Reported measurements

TaC0.94 (Fm-3m, 98.3% dense) | lab-measured | nanoindentation hardness 13.3 GPa
Ag3Sn (Pmmn, polycrystal) | lab-measured | nanoindentation hardness 1.9 GPa
BN (P63mc, (0001) face) | lab-measured | nanoindentation hardness 54 GPa
Ta0.68V0.32C (Fm-3m, load 0.006 N) | lab-measured | nanoindentation hardness 32.7 GPa